Some typical values of the band gap are 0 eV for CeIn3, 0 eV for CePt3B, 0 eV for CeMg3, 0 eV for CeMgZn2, 0.3 eV for Sr2CeIrO6, 0.22 eV for Cu2CeSe3, 0.08 eV for CeRu4P12, 2.1 eV for CsSnBr2.01Cl0.99, 2.71 eV for Ag5P(S2Cl)2 and 3.79 eV for thorium nitride chloride.